Values from experiment

compound & method & value [wt% as V2O5] \\
\hline
SnO2 (P42/mnm, powder): Solubility limit of vanadium (dissolved as V4+) in SnO2 in vanadium-tin yellow pigment, expressed as weight percent of V2O5 & experiment & 0.9 \\